CaMg1.42Zn0.58N2
Band gap: 2.8 eV

Ca₃V₂O₈
Band gap: 3.55 eV

CaAs₃
Band gap: 0.17 eV

Ca₂InSbO₆
Band gap: 4.5 eV

Ca2.5Sr0.5Ti2O7
Band gap: 3.9 eV

Ca₃SiO
Band gap: 0.87 eV

Ca₂CdP₂
Band gap: 1.98 eV

Ca₃PbN
Band gap: 0 eV

Pb0.4Ca0.3Sr0.3MoO4
Band gap: 3.4 eV

Ca₂InN
Band gap: 0 eV